In the laboratory, Ce2CoIn8 (P4/mmm, a lower bound, at 2 K, by relaxation calorimetry, on a single crystal) shows a Sommerfeld coefficient of 1000 mJ/(mol K²).